Table 5. Bandgap of some solids
Material	E_g (eV)
Ca₄Bi₆O₁₃	2.82
Sr₂ScO₃CuSe	2.95
AgInO₂	1.92
Lu₂NiMnO₆	1.56
CeNbO₄	3.25
DyOCl	5.72
YVSe₂O₈	2.7
ThSeO	1.65
Sr₂CoGe₂S₆O	2.77
Ba3Sc1.5In0.5O5Cu2S2	2.8